CsSn0.28Ge0.72Br3 exhibits a band gap of 2.3 eV.

Another example is Tl2HgGeSe4, with a band gap of 1.28 eV.